For PrPt2B2C, the bandgap is zero. CePt3B has a bandgap of 0 eV. It is a metal. For UPt4Ge12, the bandgap is zero. Ce3PtIn11 has no bandgap: it is a metal. The bandgap of PtZr is 0 eV, as it is metallic. CePt2Sn2 is metallic, so its bandgap is 0 eV.